CuTaN2 is a semiconductor. Its forbidden gap is about 1.5 eV. The valence and conduction bands of Ca2ZnN2 are separated by around 1.6 eV. It takes 2.65 eV to lift an electron across the forbidden gap of Zn0.51Ga0.49N0.49O0.51. The forbidden gap of LiGe2N3 is 4.16 eV. The conduction band of C10H4N4S4 lies about 2.61 eV above its valence band. The forbidden gap of MnC2(SN)2 is 4.2 eV. E_g(Ca3N2) = 1.55 eV. The valence and conduction bands of MnGeN2 are separated by approximately 2.5 eV. LaWN3's forbidden gap is around 1.2 eV. With a forbidden gap of approximately 2.0 eV, Ni(CN)2 is a semiconductor.